Table 5. Bandgap of some solids
Material	Eg (eV)
CdSe0.4Te0.6	1.4
InTe	0.22
Tl2Te3	0.7
La2Te3	1.4